| Compound | Eg (eV) |
|---|---|
| Ag₇PbP₃S₁₂ | 2.09 |
| CsAgPSe₃ | 2.55 |
| AgBi(PS₃)₂ | 1.7 |
| NaSnP | 0.95 |